Measured properties

Experiments find that Al(HO)3 (P21/c, at 298.15 K, by adiabatic calorimetry) has a standard entropy of 68.5 J/(mol K).
Experiments find that Bi4Te5 (P-3m1, 298 K) has a standard entropy of 469.7 J/(mol K).
Experiments find that TlAgSe (Pnma, 298 K) has a standard entropy of 173.9 J/(mol K).
Experiments find that PbMoO4 (I41/a, 298.15 K) has a standard entropy of 160.9 J/(mol K).
Experiments find that LiF (Fm-3m, 298.15 K) has a standard entropy of 35.7 J/(mol K).
Experiment gives PbBr2 (Pnma, 298.15 K) a standard entropy of 161.5 J/(mol K).
Experiment gives S (Fddd, 298.15 K) a standard entropy of 32.05 J/(mol K).
Experiment gives CsBr (Pm-3m, 298.15 K) a standard entropy of 113.1 J/(mol K).
Experiments find that Al2O3 (R-3c, 298.15 K) has a standard entropy of 50.9 J/(mol K).
Experiment gives NaBH4 (Fm-3m, 298.15 K) a standard entropy of 101 J/(mol K).
Experiment gives DyVO4 (I41/amd, 298.15 K) a standard entropy of 148.3 J/(mol K).
Experiment gives TlAgTe (Pnma, 298 K) a standard entropy of 178.7 J/(mol K).
Experiments find that B2O3 (P3121, 298.15 K) has a standard entropy of 54 J/(mol K).
Experiments find that Na2Ti6O13 (C2/m, powder, 298.15 K) has a standard entropy of 398.6 J/(mol K).
Experiments find that Y2O3 (Ia-3, 298.15 K) has a standard entropy of 99.1 J/(mol K).
Experiments find that BeF2 (P3121, 298.15 K) has a standard entropy of 53.4 J/(mol K).
Experiments find that Hg2SO4 (P2/c, 298.15 K) has a standard entropy of 200.7 J/(mol K).
Experiment gives Ca2SiO4 (P21/c, 298.15 K) a standard entropy of 127.6 J/(mol K).
Experiments find that CuTe (Pmmn, 298 K) has a standard entropy of 85.5 J/(mol K).
Experiments find that CaSO4 (Cmcm, 298.15 K) has a standard entropy of 107 J/(mol K).
Experiment gives PbMoO4 (I41/a, 298.15 K) a standard entropy of 166.1 J/(mol K).
Experiment gives ZnCO3 (R-3c, 298.15 K) a standard entropy of 81.2 J/(mol K).
Experiment gives SnTe (Fm-3m, 298 K) a standard entropy of 101.3 J/(mol K).
Experiment gives K (Im-3m, 298.15 K) a standard entropy of 64.7 J/(mol K).